Zn3In2S6
Band gap: 2.81 eV

Zn0.24Ga0.76N0.76O0.24
Band gap: 2.78 eV

Gd2TiZnO6
Band gap: 3.8 eV

ZnCd2Se3
Band gap: 1.99 eV